It takes around 3.27 eV to lift an electron across the band gap of terbium chromite (TbCrO3). Lead hexaferrite exhibits a band gap of about 2.3 eV. SrSn0.8Al0.2O3 exhibits a band gap of about 4.0 eV. The accepted value for the band gap of Ca5(PO4)2(SiO4) is 5.16 eV. Consider zirconium titanate, which has a band gap of about 3.65 eV. How wide is the band gap in tungsten(VI) oxide? It's 2.7 eV. Gd2FeSbO7 exhibits a band gap of 2.15 eV. RbNdTa2O7's band gap is around 4.54 eV. SrCu2O2 is characterized by a band gap of 3.3 eV. With a band gap of 6.5 eV, YAG is an insulator.